Band gap
- TlSn2I5: 2.14 eV
- BaSn2S5: 2.35 eV
- NbSn2: 0 eV
- Na2SnO3: 4.2 eV